KClO₃ possesses a band gap of approximately 8.0 eV. K(NiSe)₂ has no band gap: it is a metal.